Sn0.97Ni0.03O2 is a wide-gap material with a forbidden gap of about 3.76 eV. How wide is the forbidden gap in Li2CdSnS4? It's 3.26 eV.